- Mg2TiO4 (Fd-3m, powder, cubic inverse spinel, 300 K): bulk modulus (measured) 148 GPa
- BaCe0.85Y0.15O2.925 (Pnma): bulk modulus (measured) 103 GPa
- GaSe (P-6m2, the Reuss average, which is a lower bound, from measured elastic constants): bulk modulus (measured) 28.6 GPa
- Tb2O3 (C2/m, powder): bulk modulus (measured) 133 GPa
- Mg0.61Fe0.39O (Fm-3m, 300 K): bulk modulus (measured) 160 GPa
- SiO2 (P42/mnm): bulk modulus (measured) 316.1 GPa
- CaSb2 (P21/m, powder): bulk modulus (measured) 34.7 GPa
- PtO2 (Pa-3): bulk modulus (measured) 314 GPa
- LaFeAsO0.95F0.05 (P4/nmm, doped, tetragonal ZrCuSiAs type): bulk modulus (measured) 70 GPa
- Mg2.75Fe0.16Al0.17Si1.92H4O9 (P31m, 295 K): bulk modulus (measured) 71 GPa
- Pt (Fm-3m): bulk modulus (measured) 277 GPa
- PbGa2S4 (Fddd, powder): bulk modulus (measured) 47.3 GPa
- SnCl2 (Pnma, powder, cotunnite, 300 K): bulk modulus (measured) 27.9 GPa
- Al3Sc (Pm-3m, L12 ordered cubic, 298 K): bulk modulus (measured) 91.5 GPa
- YB2C2 (P4/mbm, polycrystal): bulk modulus (measured) 116 GPa
- Tl1.8Cd0.2Mn2O7 (Fd-3m): bulk modulus (measured) 200 GPa
- Fe4Nb2O9 (P-3c1, powder, trigonal, corundum-derived, 300 K): bulk modulus (measured) 155 GPa
- Zn8Cu5 (I-43m, powder): bulk modulus (measured) 121 GPa
- Mn2.43Fe0.47Ca0.12Al1.98Si3O12 (Ia-3d, 298 K): bulk modulus (measured) 174 GPa
- CH4N2O (P-421m, 293 K): bulk modulus (measured) 11.1 GPa
- Mg0.6Fe0.4O (Fm-3m, rocksalt): bulk modulus (measured) 158 GPa
- TiFeO3 (R-3, powder): bulk modulus (measured) 181 GPa
- ZrMoFe (P63/mmc): bulk modulus (measured) 164.2 GPa
- CeAl3 (P63/mmc, powder, 295 K): bulk modulus (measured) 53.6 GPa
- W (Im-3m, 295 K): bulk modulus (measured) 311.2 GPa
- Os (P63/mmc, powder, hcp, 300 K): bulk modulus (measured) 411 GPa
- Na2Ca2(CO3)3 (Amm2): bulk modulus (measured) 56.6 GPa
- GdB4 (P4/mbm, powder, 295 K): bulk modulus (measured) 177.2 GPa
- Fe3O4 (Fd-3m, cubic inverse spinel, 300 K): bulk modulus (measured) 181 GPa
- TaC0.994 (Fm-3m, 296 K): bulk modulus (measured) 344.8 GPa
- Cr2Mo3O12 (P21/c, powder, monoclinic P2_1/a (alpha)): bulk modulus (measured) 28.7 GPa
- B13N2 (R-3m): bulk modulus (measured) 200 GPa